[lab-measured] MgO (Fm-3m, (100) face, 77 K): Surface energy of the MgO (100) face, from quantitative cleavage of a single crystal at 77 K (energy cost per unit area of new surface, positive): value = 1200 erg/cm2